Laboratory data

C (Fd-3m): Phonon deformation potential p/ω0² of diamond's 1333 cm-1 zone-centre mode: relative change in squared frequency of the vibration along [001] per unit normal strain along [001], with the other strains zero; tensile strain is positive and softens the mode by measurement -> value -2.81 1 (in units of ω0², per unit strain)